K2FeGe3Se8
Gap: 1.95 eV

YGeAu
Gap: 0 eV

Mn0.55Zn0.45GeN2
Gap: 2.6 eV

TlInGe2Se6
Gap: 2.38 eV